LiLa3GeS7 exhibits a band gap of about 3.02 eV. For CuGaS0.5Se1.5, E_g = 1.87 eV. Bi2Te1.584S1.416 has a band gap of about 0.2 eV. KBiS2 (alloy) has a 1.23 eV band gap.